ScC has a bandgap of 0 eV. It is a metal.

For ScCuCa0.03O2, E_g = 3.9 eV.

The bandgap of ScPdSb (0.23 eV) is narrower than that of LaScO3 (6.0 eV).